Table 1. Energy gap of some solids
Material	Eg (eV)
Cu2EuGeSe4	1.74
GeS0.39Se0.61	1.33